With a bandgap of 2.66 eV, Sr₄V₂(Se₂O₇)₃ is a semiconductor. For trivanadium pentoxide (V₃O₅), $E_g$ = 0.62 eV.